NbMg₂ is a metallic conductor, and has no bandgap. The bandgap in MgGeO₃ amounts to around 5.68 eV. Zn0.95Mg0.05O is a wide-gap material with a bandgap of approximately 3.26 eV. K2Mg0.5Zn2.5Se4 exhibits a bandgap of 3.06 eV. Mg₃(VO₄)₂ is a wide-gap material whose bandgap is 3.85 eV. SrMg₃SiN₄ is a wide-gap material with a bandgap of about 3.9 eV. The valence and conduction bands of MgSn(OH)₆ are separated by 4.09 eV. LiMgP is a semiconductor. Its bandgap is 2.43 eV. The bandgap of CeMg is 0 eV, as it is metallic. With a bandgap of 3.3 eV, LiMgN is a wide-gap material.